The accepted value for the band gap of barium tantalum oxynitride is 1.8 eV. NaH₄C₃N₃O₄ exhibits a band gap of around 5.06 eV.